Some typical values of the bandgap are 1.6 eV for Zr3N4 (I-43d), 0 eV for W2Zr, 0 eV for zirconium dodecaboride and 0 eV for ZrGeTe.